Values from experiment

composition & method & unit cell \\
\hline
CrPSe3 (C2/m, powder) & experiment & a = 6.12 Å, b = 10.67 Å, c = 6.7 Å \\
Dy4O4Se3 (Cmcm, powder, 295 K) & experiment & b = 12.45 Å \\